Reported measurements

formula	hole mobility (experimental) [cm²/(V s)]
FeCu2GeSe4 (I-42m, polycrystal, 9.2e+19 carriers per cm³, Hall, 300 K)	6.76
Zn(CrSe2)2 (Fd-3m, 295 K)	5